The valence and conduction bands of SrBi₂O₆ are separated by approximately 1.93 eV. Cs₂NaBiCl₆ is a wide-gap material with an energy gap of approximately 3.42 eV. It takes approximately 2.0 eV to lift an electron across the energy gap of BiO₂. Bi0.6Sb1.4Te3 possesses an energy gap of 0.18 eV. For Ba3Sn0.87Bi2.13Se8, the energy gap is 0.79 eV. BaBiClO₂ possesses an energy gap of 3.71 eV. Na0.5Bi2.5Nb2O9 possesses an energy gap of 3.46 eV. What is the energy gap of BiI₃? It is 1.7 eV. Bi₁₂GeO₂₀ has a 3.25 eV energy gap. Tl₃Bi₃(PS₄)₄ exhibits an energy gap of around 1.88 eV.